When C6H10N18O2 (P-1) is measured, the highest zone-centre phonon is 3360 cm⁻¹.
Researchers measured Ca(OH)2 (P-3m1, powder, portlandite) and found that its highest zone-centre phonon is 3640 cm⁻¹.